Ag6HgSiSe6 is known to have a band gap of around 1.0 eV.

Mercury thiochromite (HgCr2S4) is characterized by a band gap of 1.4 eV.

Hg3Li is a metallic conductor, and has no band gap.

Hg2Ta2O7 has a wider band gap (1.8 eV) than HgSb4S8 (1.68 eV).

The valence and conduction bands of HgIn2Te4 are separated by 0.86 eV.

Mercuric oxide (HgO)'s band gap is 2.2 eV.

PbHg3Ti4O12 (Eg = 2.12 eV) is a semiconductor.

How wide is the band gap in Hg3Te2UCl6? It's 2.6 eV.

Tl2Hg3Te4 has a 0.9 eV band gap.